Li2ZnCl4 (Fd-3m, powder) | measured | highest zone-centre phonon 291 cm⁻¹